Some typical values of the bandgap are 2.89 eV for Zn0.07Ga0.93N0.93O0.07 and 3.27 eV for CdHgC4(SN)4.